What is the band gap of Ta2Se? It has none, as it is a metal.

What is the band gap of Bi2InTaO7? It is approximately 2.81 eV.